ZnCd₂Se₃ has a forbidden gap of around 1.99 eV.

With a forbidden gap of 2.49 eV, Cs₂CdGe₃Se₈ is a semiconductor.